Measured properties

compound & method & highest zone-centre phonon [cm⁻¹] \\
\hline
CS2 (Cmce) & experiment & 1530 \\
Cu2FeSnS4 (I-42m, nanostructure, 295 K) & experiment & 350 \\
TiAl(MoC)2 (P63/mmc, powder) & experiment & 704 \\
Zn0.6Mn0.4Se (F-43m, 80 K) & experiment & 221 \\
MgO (Fm-3m, powder, rocksalt) & experiment & 401 \\
UO2 (Fm-3m, powder, cubic) & experiment & 445 \\
Na2MoO4 (Fd-3m, powder, cubic spinel, 300 K) & experiment & 888 \\
C12H30I6N2 (C2/m) & experiment & 3010 \\
Na2BSO4F3 (P-1, powder) & experiment & 1240 \\
NaV2O5 (Pmmn, alpha' high-temperature orthorhombic, 300 K) & experiment & 970 \\
Gd2MnCoO6 (P21/c, powder) & experiment & 641 \\
CuTe2Br (P21/c, powder) & experiment & 176 \\
Li2IrO3 (Fddd, orthorhombic hyperhoneycomb, 300 K) & experiment & 661 \\
NaO2 (Pnnm) & experiment & 1160 \\
Hg0.94Cd0.06Te (F-43m, 300 K) & experiment & 149 \\
InVO4 (Cmcm) & experiment & 918 \\
AgC2S2(OF)6 (P-1) & experiment & 1280 \\
NiFe2O4 (Fd-3m, inverse spinel, 300 K) & experiment & 704 \\
Ge (Fd-3m) & experiment & 301 \\
Ga2O3 (C2/m, monoclinic beta, 300 K) & experiment & 767 \\
TeO2 (P41212, alpha-TeO2 tetragonal) & experiment & 784 \\
LaVO4 (P21/c, powder, monoclinic monazite, 300 K) & experiment & 874 \\
LiCNO (R-3m) & experiment & 2180 \\
BiSBr (Pnma) & experiment & 287 \\